Mg3Sb1.1Bi0.9 exhibits a forbidden gap of 0.24 eV.

Bi₃Rh is a metallic conductor, and has no forbidden gap.

Ba₂LaBiO₆ exhibits a forbidden gap of around 1.6 eV.

The forbidden gap of Rb₃Bi₂Br₉ is 2.62 eV.

The forbidden gap is 3.5 eV in SrBiClO₂, against 2.06 eV in Bi₂Pd(SeO₃)₄.

Bi₂OS₂ is characterized by a forbidden gap of 0.99 eV.

Another example is BaBiTe₃, with a forbidden gap of approximately 0.26 eV.

Going from CuBi₂O₄ to Bi₂YO₄Cl, the forbidden gap rises from 1.75 eV to 2.5 eV.